Li2In2GeS6
Band gap: 3.45 eV

CuCo2S4
Band gap: 0 eV